Table 3. Band gap of some solids
Material	$E_g$ (eV)
Rb₂Hg₃Sn₂S₈	2.4
In0.8Ga1.2HgSe4	1.89
mercury oxide	2.2
In0.4Ga1.6HgSe4	1.99